Experimental results

## V3O5 (C2/c): Quasi-hydrostatic pressure (not biaxial strain) at which V3O5 at room temperature passes from its charge-ordered insulating form (P2/c) into the poorly metallic I2/c form, from the step in mid-infrared reflectivity. At ambient pressure this transition lies at 428 K, so compression favours the metallic I2/c form
Experimental results
value: 6 GPa

## MgCl2 (R-3m, powder, 295 K): Pressure at which layered CdCl2-type alpha-MgCl2 (R-3m) begins to transform to CdI2-type beta-MgCl2 (P-3m1) on compression at room temperature; the change is reversible and the two phases coexist over about 3 GPa
Experimental results
value: 0.7 GPa

## YS (Fm-3m, powder): Zero-pressure bulk modulus of rock-salt YS, -V dP/dV, from the shrinking of its cell volume under pressure up to 23 GPa (Birch-Murnaghan fit with the pressure derivative fixed at 4; uncertainty 5 GPa)
Experimental results
value: 93 GPa

## Zr (P63/mmc, polycrystal, 300 K): Resistance of the cell volume of hcp Zr to pressure, -V dP/dV at zero pressure and 300 K (isothermal bulk modulus; positive: the cell shrinks), from a Birch-Murnaghan fit of P-V-T data up to 5.34 GPa with the pressure derivative fixed at 4
Experimental results
value: 92 GPa

## RbI (Fm-3m): Hydrostatic pressure at which rock-salt (B1) RbI transforms to the CsCl-type (B2) structure
Experimental results
value: 0.404 GPa

## ZnFe2O4 (Fd-3m, spinel to CaFe2O4-type orthorhombic, 300 K): onset on compression, spinel to CaFe2O4-type; complete at 34.2 GPa
Experimental results
value: 24.6 GPa

## ZrO2 (P21/c): Elastic constant c44 of ZrO2 once it is in the cubic fluorite structure instead of monoclinic P21/c (the cubic phase's own value, not a difference). Measured on yttria-stabilized cubic single crystals and extrapolated to zero yttria
Experimental results
value: 47 GPa

## InP (F-43m, 295 K): Pressure at which the zinc-blende to rocksalt transition of InP begins on compression at room temperature (it is complete at 13.3 GPa)
Experimental results
value: 10.4 GPa

## MoSe2 (P63/mmc, powder): Shrinkage of the cell volume of 2H-MoSe2 under pressure, given as the zero-pressure bulk modulus B0 = -V dP/dV of a third-order Birch-Murnaghan fit to volumes up to about 60 GPa (B' = 5.6, V0 fixed at 120.8 cubic angstroms)
Experimental results
value: 62 GPa

## K2CO3 (C2/c, powder, gamma-K2CO3 to high-pressure P2_1/c phase, 298 K): lower bound of the interval 2.3-3.1 GPa in which gamma-K2CO3 transforms to the high-pressure P2_1/c phase on compression
Experimental results
value: 2.3 GPa

## TiClO (Pmmn, powder, 300 K): Inverse linear compressibility -dp/dln(a) of the in-plane a axis of TiOCl (3.79 A, across the Ti chains) under hydrostatic pressure, not biaxial strain; zero-pressure value from a fit up to 8 GPa at 300 K, uncertainty 40 GPa; positive means the axis shortens under pressure
Experimental results
value: 445 GPa

## TiO2 (I41/amd, 298 K): Approximate hydrostatic pressure at which single-crystal anatase transforms to the orthorhombic alpha-PbO2 structure on compression at room temperature (observed onset, not the equilibrium boundary)
Experimental results
value: 4.5 GPa

## BeS (F-43m, powder, 295 K): Equilibrium pressure of the reversible first-order transition from zinc blende to the NiAs structure on compression at room temperature (±8 GPa; midpoint of the onsets at 59 GPa on loading and 43 GPa on unloading; no pressure medium, so not strictly hydrostatic)
Experimental results
value: 51 GPa

## LaCo5 (P6/mmm, powder, 295 K): Zero-pressure bulk modulus B0 = -V dP/dV from a Birch-Murnaghan fit (B' = 4.3) to the cell volume under pressure up to about 40 GPa at room temperature
Experimental results
value: 104 GPa

## Sb2Te3 (R-3m, powder, rhombohedral tetradymite type): electronic topological transition within the rhombohedral phase
Experimental results
value: 3.7 GPa

## TaIrTe4 (Pmn21, pressure-distorted orthorhombic-derived phase, 300 K): onset of lattice distortion from ambient Pmn21 phase, seen in (002) d-spacing
Experimental results
value: 23.3 GPa